| Crystal | $E_g$ (eV) |
|---|---|
| lithium hexatitanate (Li₂Ti₆O₁₃) | 3.52 |
| NdNiO₃ | 0.2 |
| NaTePO₅ | 3.83 |
| rubidium lanthanum tantalate | 3.88 |
| nickel(II) tungstate (NiWO₄) | 2.97 |
| gadolinium orthoniobate | 4.93 |
| Cu₃O₄V | 1.17 |
| CuNb₃O₈ | 1.3 |
| zinc iodate (Zn(IO₃)₂) | 3.9 |
| Hg(CNO)₂ | 4.4 |